Bismuth cobaltate (BiCoO3) is a semiconductor with a band gap of 1.7 eV. Dicobalt boride has a band gap of 0 eV. It is a metal.